| Material | Eg (eV) |
|---|---|
| Pb₃Nb₄O₁₃ | 2.95 |
| Pb₁₄As₆S₂₃ | 1.38 |
| Zn₃Pb₃TeV₂O₁₄ | 3.68 |
| CsPbBr2.4Cl0.6 | 2.41 |
| Pb₂GeSe₄ | 1.42 |
| Cs₄PbCl₆ | 4.37 |